With a bandgap of 1.8 eV, hafnium(IV) nitride (Hf3N4) is a semiconductor.

The valence and conduction bands of Hf3Co(CuS4)2 are separated by 0.22 eV.

With a bandgap of around 1.89 eV, BaHf0.365Zr0.635S3 is a semiconductor.

The bandgap of lanthanum hafnium oxynitride is approximately 3.35 eV.